| Material | Eg (eV) |
|---|---|
| nickel cobalt sulphide (NiCo₂S₄) | 0 |
| NiZr | 0 |
| dinickel boride (Ni₂B) | 0 |
| Ni(CN)₂ | 2.0 |